Laboratory data

formula & method & value [mOhm] \\
\hline
Ca2N (R-3m, polycrystal, 300 K): Resistance (not resistivity) of a polycrystalline R-3m Ca2N sample at 300 K and 4.7 GPa, up from 14.56 mOhm for the same sample at 0.8 GPa & experiment & 15.51 \\